Reported measurements

- Mo0.904Re0.096 (Im-3m): unit cell (measured) a = 3.143 Å
- CaVNiP2O9 (Pnma): unit cell (measured) a = 14.113 Å, b = 6.407 Å, c = 7.364 Å, 11.89 Å³ per atom
- CoHgSb2H18C6S5N4 (P-1, 296 K): unit cell (measured) 11.86 Å³ per atom
- Y4AlSiNO8 (P21/c, 300 K): unit cell (measured) 13.43 Å³ per atom
- NH7BiC3O2SI4 (P21, 296 K): unit cell (measured) 19.12 Å³ per atom
- H6C5N2 (P212121, 150 K): unit cell (measured) a = 5.514 Å, b = 7.187 Å, c = 12.046 Å, 9.18 Å³ per atom
- NiAs (P63/mmc): unit cell (measured) a = 3.61 Å, c = 5.028 Å, 14.19 Å³ per atom
- Mn(AsO3)2 (P-31m, powder): unit cell (measured) a = 4.796 Å, c = 4.692 Å